| Material | $E_g$ (eV) |
|---|---|
| Ca2PbO4 | 2.94 |
| Zn0.11Cd0.89Se | 1.82 |
| Cd2P3I | 1.74 |
| Ca2CdAs2 | 1.0 |
| Cd3Se3O10 | 4.39 |
| Rb2Cd(SeO3)2 | 4.75 |